Band gap
- CuInS0.8Se1.2: 1.09 eV
- titanium trisulfide: 1.07 eV
- palladium disulfide (PdS2): 0.7 eV
- NaLiZnS2: 3.41 eV